| Crystal | Eg (eV) |
|---|---|
| BaO | 4.0 |
| Ba3N | 0 |